Band-gap energy
- CePt3Si: 0 eV
- Ce3Br(SiS4)2: 2.82 eV
- UNi2Si2: 0 eV
- lutetium monosilicide (LuSi): 0 eV
- iron thiosilicate (Fe2SiS4): 1.54 eV
- EuIr2Si2: 0 eV